| Material | Band gap (eV) |
|---|---|
| iron(III) titanate (Fe2TiO5) | 2.2 |
| iron monostannide | 0 |
| Fe3Si5Y2 | 0 |
| TlFeSe2 | 0.68 |
| iron monoboride | 0 |
| CrFeAs | 0 |
| GdFe2BiO6 | 1.8 |
| iron pyroborate | 3.6 |
| AlFe | 0 |
| YFO (YFeO3) | 2.6 |